The band gap of YRh4B4 is 0 eV, as it is metallic. Zirconium monoboride has no band gap: it is a metal. Lanthanum platinum borocarbide is a metallic conductor, and has no band gap. What is the band gap of Li2Pt3B? It has none, as it is a metal. YB2C2 is a metallic conductor, and has no band gap. The valence and conduction bands of triboron silicide are separated by approximately 2.0 eV. Ga0.995B0.005Se is a semiconductor whose band gap is 1.96 eV. B4.3C (Eg = 2.09 eV) is a semiconductor. B6Si is a semiconductor. Its band gap is 0.5 eV. Boron sulfide is a wide-gap material with a band gap of about 3.7 eV.